Al0.44In0.56P is characterized by a band gap of about 2.33 eV.

For LaAlGe, the band gap is zero.